BaPd₂As₂ is a metallic conductor, and has no band gap. BaHg is a metal (Eg = 0 eV). It takes around 3.1 eV to lift an electron across the band gap of Ba1.764H2.529I. Ba₃In₂Cu₂Se₂O₅ is characterized by a band gap of about 1.32 eV. With a band gap of 6.2 eV, BaB₂O₄ is an insulator. For BaSbPt, the band gap is zero. B (β-rhombohedral) is a semiconductor whose band gap is 1.56 eV. B4.3C is a semiconductor with a band gap of around 2.09 eV. TaB is metallic, so its band gap is 0 eV. The band gap of MgB₇ is 1.9 eV.